Values from experiment

As measured, K2ZnCl4 (Pna21) is found to have a unit cell of a = 26.778 Å, b = 12.402 Å, c = 7.256 Å, 28.69 Å³ per atom. H12PdC5N2Cl2 (P212121, 150 K) was studied experimentally, and its unit cell equals a = 7.213 Å, b = 10.595 Å, c = 11.664 Å, 10.13 Å³ per atom. Bi2B8O15 (P-1, 293 K) was studied experimentally, and its unit cell equals 12.05 Å³ per atom. LiEu3SiCl3O4 (Pmna) was studied experimentally, and its unit cell equals a = 9.47 Å, b = 6.995 Å, c = 13.68 Å, 18.88 Å³ per atom.